As0.7P0.3 has a band gap of around 0.28 eV. The band gap of iron monoarsenide is 0 eV, as it is metallic. $E_g$(Tl3AsS4) = 1.8 eV. With a band gap of 2.41 eV, Hg3AsS4Cl is a semiconductor. B12As2 possesses a band gap of 3.47 eV. Na2Cr3As3 is a metallic conductor, and has no band gap. The band gap in RuAsS amounts to 1.2 eV. Sn4As3 is a metal, with no band gap. Consider argon (Ar), which has a band gap of 14.2 eV. LaAl2Ge2 has no band gap: it is a metal.